How wide is the gap in Cu2PbO2? It's 1.7 eV.

Another example is Cu2Ga4Te7, with a gap of 1.04 eV.

Cu2HgSnSe4 is a narrow-gap material whose gap is 0.17 eV.

Copper antimony diselenide (CuSbSe2) has a gap of 1.1 eV.

Take the gap of copper(I) azide to be 4.17 eV.

The conduction band of CuNbO3 (monoclinic) lies 2.0 eV above its valence band.